| formula | static permittivity, measured |
|---|---|
| CuCl (F-43m, 80 K) | 6.1 |
| La2O3 (Ia-3, film, 9 nm) | 16 |